In(PO3)3
Forbidden gap: 5.6 eV

Ga0.2In1.8Se3
Forbidden gap: 1.98 eV

In4Te3
Forbidden gap: 0.48 eV

Zn3GaInS6
Forbidden gap: 3.26 eV